composition & method & isomer shift [mm/s] \\
\hline
FeCuO2 (R-3m, against α-iron, at room temperature, by Mössbauer spectroscopy, on a polycrystal, for Fe) & experiment & 0.37 \\